compound, source, value [A]
"InTe (I4/mcm, powder, 80 K): Mean distance from Se on a Te site to its second shell, the four eightfold-coordinated In+ ions, with 20% of the Te in InTe replaced by Se (uncertainty 0.043 A; a strongly disordered shell)", measured, 3.526
"ZnTe (F-43m, powder): Zn-Te nearest-neighbour distance in the cinnabar (P3121) phase formed from zinc-blende ZnTe, at 11.7 GPa: about 2.558 A for two nearly equal pairs, so Zn stays fourfold coordinated, with the third pair at about 3.37 A", measured, 2.558
"TiC (Fm-3m, (001) face): Rumpling of the second layer of the clean TiC(001) surface: perpendicular distance between its C and Ti atoms, zero within the uncertainty of 0.04 A", measured, 0.01
"CdP2 (P43212): Lattice constant c (along the phosphorus chains) of the orthorhombic Pna21 polymorph (alpha-CdP2, four formula units per cell), the value itself and not a change from the tetragonal form", measured, 5.171
"PtO2 (P42/mnm, value, setting): Lattice constant a of PtO2 in the orthorhombic CaCl2-type phase (beta-PtO2, Pnnm), the distorted form of rutile: the shorter of the two axes that are equal in rutile (absolute value, setting a < b)", measured, 4.486
MgF2 (P42/mnm): Lattice constant b at ambient conditions of the alpha-PbO2-type (Pbcn) phase made from rutile-type MgF2 at high pressure and temperature, measured, 5.555
"GaSb (F-43m): Ga-Sb nearest-neighbour bond length (±0.01 Å) in zinc-blende GaAsySb1-y alloys, one value for the Sb-rich (y up to 0.11) and As-rich (y from 0.9) sides; it stays close to its length in pure GaSb", measured, 2.63
"FeCo (Pm-3m, powder): Cubic lattice parameter of B2-ordered Co2FeAl (CoFe with half of the Fe replaced by Al), quoted for the doubled Heusler-type cell, so it is twice the edge of the CsCl-type cell", measured, 5.737
"CaMoO4 (I41/a): Lattice constant a of scheelite CaMoO4 under a hydrostatic pressure of 1.30 GPa, down from 5.222 A at ambient pressure", measured, 5.1996
"Mn3Ga (P63/mmc, polycrystal, 295 K): Room-temperature lattice constant c of Mn3Ga in the tetragonal D022 (I4/mmm) structure instead of the hexagonal P63/mmc one", measured, 7.0971
"GaP (F-43m, nanostructure): Hexagonal lattice constant a of GaP grown in the wurtzite structure instead of zinc blende (the value itself, not a difference)", measured, 3.8419
"LaNiO2 (P4/mmm): Lattice constant c under a hydrostatic pressure of 0.3 GPa, the lowest pressure of the run (another fragment of the same crystal, on a laboratory diffractometer, had 3.3918 A at ambient pressure)", measured, 3.36
"NaMgF3 (Pnma, powder, 1049 K): Lattice constant of cubic Pm-3m NaMgF3 at 1049 K and ambient pressure, just above the transition from Pnma, which has no volume jump (60.557 A^3 per formula unit, against 241.445 A^3 per four in Pnma at 1033 K)", measured, 3.927
CoSi (P213): Nearest-neighbour Co-Si bond length in CoSi with 2% of Si replaced by Ge (2.33 A in undoped CoSi), measured, 2.33
TiPd (Pm-3m): Lattice constant c (the long axis) of the orthorhombic B19 (Pmma) martensite into which CsCl-type TiPd transforms on cooling, measured, 4.86
"LaTiO3 (Pm-3m, film): Out-of-plane pseudocubic lattice parameter c of a (001) LaTiO3 film under -1.6% biaxial strain (negative is compressive; in-plane a = 3.905 Å on SrTiO3; bulk pseudocubic parameter 3.97 Å)", measured, 4.015